Table 7. Band-gap energy of some solids
Material	Eg (eV)
Ga2SeTe2	1.27
AgAsSe2	0.9